For Na₂CaV₄O₁₂, the band gap is 2.92 eV. Ca₂SnS₄ has a 2.32 eV band gap. The accepted value for the band gap of CaSnN₂ is 2.3 eV. It takes about 1.9 eV to lift an electron across the band gap of monocalcium ferrite (CaFe₂O₄). What is the band gap of CaMg1.42Zn0.58N2? It is 2.8 eV. With a band gap of about 7.0 eV, dicalcium magnesium disilicate is an insulator. CaPd₂P₂ is a metal (E_g = 0 eV). The band gap of Ca₅As₂(NH)₂ is 2.01 eV. Ca₂Al₃Si₄ has no band gap: it is a metal. Calcium disilicide (CaSi₂) has a band gap of 0 eV. It is a metal.